Consider C12A7, which has a bandgap of 7.0 eV. CASN (CaAlSiN3)'s bandgap is 4.91 eV. The bandgap in Sr2CaTeO6 amounts to 3.75 eV. CaPd2P2 has no bandgap: it is a metal.